Cd0.37Zn0.63Se is a semiconductor. Its bandgap is approximately 2.23 eV.

Take the bandgap of EuZn2Sb2 to be around 0.45 eV.

YbC6 has a bandgap of 0 eV. It is a metal.

Yb2O3 has a 4.9 eV bandgap.

NaYbO2 is characterized by a bandgap of about 4.5 eV.

$E_g$(ZnYb2S4) = 2.5 eV.

YbNi2Ge2 is a metal ($E_g$ = 0 eV).

For YbPd2Sn, the bandgap is zero.

$E_g$(Lu0.5Yb0.5VO4) = 3.66 eV.

For GePtYb, the bandgap is zero.